Another example is PbHg₃Ti₄O₁₂, with a band gap of 2.12 eV.

PbTe is a narrow-gap material whose band gap is around 0.31 eV.

Take the band gap of Pb₅Ge₃O₁₁ to be 3.2 eV.

The band gap of Sr1.3Pb0.7GeSe4 is about 1.65 eV.

LaPb₃ is a metallic conductor, and has no band gap.

The accepted value for the band gap of CsPb2Cl1.77Br3.23 is about 3.91 eV.

What is the band gap of Ca₃PbN? It has none, as it is a metal.

Pb₄SeBr₆ possesses a band gap of around 1.6 eV.

PbSnS₂ (Eg = 1.05 eV) is a semiconductor.

La₃Rh₄Pb₁₃ is a metallic conductor, and has no band gap.